For CrSBr, the bandgap is approximately 1.5 eV.

The accepted value for the bandgap of Hg3Se2Br2 is 2.22 eV.

For LaBr3, Eg = 5.3 eV.

Cs3Bi1.34Sb0.66Br9 has a bandgap of around 2.49 eV.

The valence and conduction bands of CsPbBr0.3Cl2.7 are separated by approximately 2.86 eV.

CsCuBr3 possesses a bandgap of 1.8 eV.

Cs2SnCl2.68Br3.32 exhibits a bandgap of approximately 3.55 eV.

With a bandgap of approximately 2.36 eV, CsPbBr2.7Cl0.3 is a semiconductor.

Pb2BO3Br's bandgap is 3.33 eV.

Take the bandgap of TlBr to be 2.68 eV.